For Cu0.8Ag0.2In5S8, the energy gap is about 1.34 eV. CuSe₂Cl has an energy gap of approximately 1.45 eV. Cu₂CdSnSe₄ exhibits an energy gap of 0.94 eV. The energy gap of Hf₃Fe(CuS₄)₂ is around 0.22 eV. CuBiSCl₂ ($E_g$ = 1.44 eV) is a semiconductor. It takes approximately 2.07 eV to lift an electron across the energy gap of Cs₃Bi₂I₆Cl₃. $E_g$(CsCe₂CuSe₄) = 1.55 eV. For CsLiMoO₄, the energy gap is 4.2 eV. The accepted value for the energy gap of CsCdCeSe₃ is about 2.4 eV. Cs₂TeI₆ possesses an energy gap of around 1.5 eV.